The accepted value for the bandgap of CuPb₁₃Sb₇S₂₄ is 1.44 eV.

Cu1.1Al0.9Se1.9 has a wider bandgap (2.61 eV) than Cu₂HgGeS₄ (1.6 eV).

CuBaSiTe₃ exhibits a bandgap of 1.65 eV.

Cu2.07Zn1.06Ge0.86Si0.10Se4 has a 1.36 eV bandgap.

For CuInS1.2Se0.8, Eg = 1.16 eV.